| Compound | $E_g$ (eV) |
|---|---|
| CdHgC4(SN)4 | 3.27 |
| PbCO3 | 4.4 |
| C6H6 | 8.0 |
| CaC6 | 0 |
| ThC | 0 |
| RbC8 | 0 |
| Bi2O2NCN | 1.8 |
| Nb4AlC3 | 0 |
| CaO | 7.0 |
| Ca5In2Sb6 | 0.64 |